CeRuSi has no band gap: it is a metal. CeCoIn5 is a metal (E_g = 0 eV). BaCeCuS3 is a semiconductor whose band gap is 1.8 eV. CeYbS3 is a semiconductor with a band gap of 1.3 eV. The band gap in Ce2S3 amounts to around 2.0 eV. CePtSi is a metal (E_g = 0 eV).